Some typical values of the band gap are 0 eV for URhGa, 1.92 eV for Ga0.90In0.10Se, 1.86 eV for Sr₂GaO₃CuSe and 0.17 eV for GaV₄Se₈.